Take the band gap of Bi2ClIO2 to be 1.86 eV. Cs2SnCl6 exhibits a band gap of about 3.9 eV. Another example is Hg3Te2UCl6, with a band gap of 2.6 eV. C16H22Cl6F2N2Sn possesses a band gap of 4.24 eV. Pb2Pd(SeO3)2Cl2's band gap is approximately 1.96 eV. Pr3WO6Cl3 is characterized by a band gap of 3.34 eV. The band gap of Rb4CuSb2Cl12 is 0.9 eV. How wide is the band gap in CrOCl? It's approximately 2.8 eV. For Cs4PbCl6, E_g = 4.37 eV. What is the band gap of Hg3AsS4Cl? It is 2.41 eV.